For Ti2Te2P, the gap is zero. How wide is the gap in CoP2? It's around 0.34 eV.